Experimental results

## Sc0.17Ga0.83N (P63mc)
Measured results
unit cell: c = 5.194 Å

## C4H7ClN5 (P-1, 293 K)
Measured results
unit cell: 9.63 Å³ per atom

## HoTe (Fm-3m)
Measured results
unit cell: a = 6.072 Å

## C18H13N3O3 (P21/c, 293 K)
Measured results
unit cell: a = 5.177 Å, b = 9.57 Å, c = 30.622 Å

## TiCo (Pm-3m)
Measured results
unit cell: a = 2.991 Å

## CoFeTiSn (F-43m, polycrystal, 295 K)
Measured results
unit cell: a = 6.069 Å

## Mn2AlB2 (Cmmm, powder)
Measured results
unit cell: a = 2.92 Å, b = 11.061 Å, c = 2.896 Å

## Sr2Al6O11 (Pnnm)
Measured results
unit cell: a = 4.884 Å, b = 21.915 Å, c = 8.404 Å, 11.84 Å³ per atom

## SrCaGe (Pnma)
Measured results
unit cell: a = 8.124 Å, b = 4.949 Å, c = 9.184 Å

## C12H4N4S3 (Pna21, 173 K)
Measured results
unit cell: a = 7.227 Å, b = 18.902 Å, c = 8.36 Å, 12.41 Å³ per atom

## C7H10O4 (C2, 298 K)
Measured results
unit cell: 8.98 Å³ per atom

## ScN (Fm-3m, powder)
Measured results
unit cell: a = 4.498 Å

## Na2B8O13 (P21/c)
Measured results
unit cell: 10.70 Å³ per atom

## Ti3NiS6 (P-31c)
Measured results
unit cell: a = 5.88 Å, c = 11.32 Å, 16.95 Å³ per atom

## Ge0.99Ti0.01Te (R3m, 295 K)
Measured results
unit cell: a = 4.164 Å, c = 10.659 Å

## MnGa2Co (Fm-3m, polycrystal, 295 K)
Measured results
unit cell: a = 5.828 Å

## PrH8C6N2O9 (P21/c, 293 K)
Measured results
unit cell: 9.89 Å³ per atom

## CrHg5O6 (C2/c)
Measured results
unit cell: 17.91 Å³ per atom

## Y0.95Er0.05NbO4 (C2/c)
Measured results
unit cell: a = 7.612 Å, b = 10.942 Å, c = 5.294 Å

## U3O8 (Cmcm)
Measured results
unit cell: a = 7.069 Å, b = 11.445 Å, c = 8.303 Å, 15.27 Å³ per atom

## C3H7O3 (P21, 100 K)
Measured results
unit cell: 7.64 Å³ per atom

## EuIn4 (C2/m)
Measured results
unit cell: 27.29 Å³ per atom

## AgH2C2S2N2Cl (P212121, 294 K)
Measured results
unit cell: a = 4.032 Å, b = 8.473 Å, c = 18.368 Å, 15.69 Å³ per atom

## K2PdC2 (P-3m1, powder, 295 K)
Measured results
unit cell: a = 5.109 Å

## SrSc2S4 (Pnma)
Measured results
unit cell: a = 11.635 Å, b = 3.78 Å, c = 13.652 Å, 21.44 Å³ per atom

## C9H9ClO3 (P21, 122 K)
Measured results
unit cell: a = 6.377 Å, b = 6.972 Å, c = 10.514 Å

## CsHSO4 (P21/c)
Measured results
unit cell: 16.34 Å³ per atom

## HoAl3Pb2O8 (Pn-3m)
Measured results
unit cell: a = 9.416 Å, 14.91 Å³ per atom

## AsSe (P21/c)
Measured results
unit cell: 26.68 Å³ per atom

## FeH2SO5 (C2/c, 113 K)
Measured results
unit cell: 10.10 Å³ per atom

## C6H15P2O10N3 (P21, 294 K)
Measured results
unit cell: 9.30 Å³ per atom

## LiCdP (F-43m)
Measured results
unit cell: a = 6.087 Å